| Crystal | Band gap (eV) |
|---|---|
| NaRhO2 | 1.8 |
| Rh3Y7 | 0 |
| lanthanum rhodate (LaRhO3) | 1.6 |
| Sc6RhTe2 | 0 |
| BiRhO3 | 1.3 |
| RhTh | 0 |
| LuRh5 | 0 |
| RhSe3 | 0.7 |
| Bi3Rh | 0 |
| BaRh2 | 0 |